| Material | Forbidden gap (eV) |
|---|---|
| zinc indium selenide (ZnIn2Se4) | 1.82 |
| Ti2InC | 0 |
| tetraindium triselenide (In4Se3) | 0.65 |
| BaIn2Se4 | 2.62 |
| BaIn2O4 | 2.8 |
| Ga0.90In0.10Se | 1.92 |
| silver indium oxide (AgInO2) | 1.92 |
| InSb2S4Cl | 1.8 |
| lithium indium diselenide (LiInSe2) | 2.86 |
| diindium trioxide | 2.8 |